Table 7. Forbidden gap of some solids
Material	Eg (eV)
RbSnAsS5	2.07
KInSnS4	2.3
holmium(III) sulfide	2.58
Na2ZnSn2S6	2.71
NbS2Cl2	1.89
KEuGeS4	1.71
CsCuZrS3	1.42
ZrSnS3	1.16
germanium monosulfide	1.65
calcium indium sulfide (CaIn2S4)	1.98